Laboratory data

| formula | core-level binding energy [eV], experimental |
|---|---|
| IrO2 (P42/mnm, for the 4f7/2 line, counted from the Fermi level, by Al Kα x-ray photoemission, on a polycrystal, for Ir) | 61.8 |